What is the band gap of YRS? It has none, as it is a metal. B4Rh4Tm has no band gap: it is a metal. The band gap of Zr75Rh25 is 0 eV, as it is metallic. For HfRh3, the band gap is zero. Ti2Rh is metallic, so its band gap is 0 eV. CeRhSn2 is a metal, with no band gap.